Energy gap
- PrOs4As12: 0 eV
- PrNi5: 0 eV
- PrSF: 2.6 eV
- PrO2: 2.0 eV
- PrMnO3: 1.0 eV
- PrCrO3: 3.2 eV